Reported measurements

## Ti4O7 (P-1)
Experimental results
unit cell: c = 7.12 Å

## H2C6SBr2N2 (P21/c, 296 K)
Experimental results
unit cell: 15.3 Å³ per atom

## FeSiO3 (P21/c, powder, 293 K)
Experimental results
unit cell: a = 9.72 Å, b = 9.08 Å, c = 5.23 Å

## Ca0.60Sr0.40Co1.93As2 (I4/mmm)
Experimental results
unit cell: a = 3.97 Å, c = 10.92 Å

## Li3Ag (Fm-3m, powder)
Experimental results
unit cell: a = 6.52 Å

## Na2ZnGe (Cmcm, 167 K)
Experimental results
unit cell: a = 9.19 Å, b = 7.42 Å, c = 5.5 Å

## CaHCl (P4/nmm, powder)
Experimental results
unit cell: a = 3.84 Å

## Ba4NaB10BrO18F2 (P21/c, 296 K)
Experimental results
unit cell: 12.4 Å³ per atom

## C7H7Cl2NO2S (P-1, 299 K)
Experimental results
unit cell: 12.0 Å³ per atom

## GeAs (I4mm, powder)
Experimental results
unit cell: a = 3.71 Å, c = 5.83 Å

## Tl2Sn(AsSe3)2 (P-3, 293 K)
Experimental results
unit cell: c = 7.23 Å

## BeAl2O4 (Pnma)
Experimental results
unit cell: a = 9.41 Å, b = 5.48 Å, c = 4.43 Å, 8.2 Å³ per atom

## Li2.5In0.5Zr0.5Cl6 (C2/m, monoclinic layered, ccp chloride lattice, 300 K)
Experimental results
unit cell: a = 6.42 Å, c = 6.36 Å

## H7C2SNO3 (P21/c, 296 K)
Experimental results
unit cell: 8.7 Å³ per atom

## Zr0.034Mo0.816B2 (P6/mmm)
Experimental results
unit cell: a = 3.06 Å

## K3GdP2O8 (P21/m, 293 K)
Experimental results
unit cell: 14.1 Å³ per atom

## BH8C5N2F3 (P21/m, 173 K)
Experimental results
unit cell: 9.3 Å³ per atom

## Nb0.15Ti0.84Cr2.01 (Fd-3m)
Experimental results
unit cell: a = 6.94 Å

## Cu2As (P4/nmm)
Experimental results
unit cell: a = 3.79 Å, c = 5.94 Å, 14.2 Å³ per atom

## CeVSb3 (Pbcm)
Experimental results
unit cell: a = 13.17 Å, b = 6.24 Å, c = 6.03 Å

## TiPt (Pm-3m)
Experimental results
unit cell: a = 3.19 Å, 16.3 Å³ per atom

## Zr9Ni11 (I4/m)
Experimental results
unit cell: a = 9.88 Å, c = 6.61 Å

## SrAg4As2 (R-3m)
Experimental results
unit cell: a = 4.56 Å

## Ba3LiRu2O9 (P63/mmc, 293 K)
Experimental results
unit cell: a = 5.78 Å, c = 14.15 Å, 13.7 Å³ per atom